Nickel tungsten oxide possesses a bandgap of about 2.97 eV. Ba2WO5 has a 3.9 eV bandgap. It takes 3.34 eV to lift an electron across the bandgap of Pr3WO6Cl3. MoWS4 has a 1.4 eV bandgap. The bandgap of copper tungstate (CuWO4) (2.3 eV) is narrower than that of Sr2CaWO6 (3.6 eV).